compound & method & value [kHz] \\
\hline
ZnO (P63mc, 7.6 K): Upper limit on the 8Li hyperfine splitting of isolated interstitial Li at 7.6 K; none was resolved, so the interstitial is an ionised donor with no local moment & experiment & 2 \\